HgO has a 2.2 eV bandgap. It takes around 4.4 eV to lift an electron across the bandgap of HgCl2. BaHg is a metal (Eg = 0 eV). Hg7InS6Cl5 has a 2.54 eV bandgap. K2HgSnSe4 is a semiconductor with a bandgap of 2.01 eV. With a bandgap of 2.9 eV, Cs2HgSe2 is a semiconductor.